Er₃GaS₆ exhibits a band gap of 3.08 eV. It takes 2.7 eV to lift an electron across the band gap of AgGaS₂. The valence and conduction bands of CuInS1.2Se0.8 are separated by 1.16 eV. The conduction band of Cs₂Hg₆S₇ lies 1.63 eV above its valence band. Nb₂PdS₅ is a metal, with no band gap. Tl₂Au₄S₃ and SrGa₂S₄ have band gaps of 1.63 and 4.4 eV, respectively. KHfCuS₃ exhibits a band gap of approximately 1.7 eV. How wide is the band gap in Tl₂Sn₂S₅? It's 1.17 eV. KYbSiS₄ is known to have a band gap of 2.34 eV.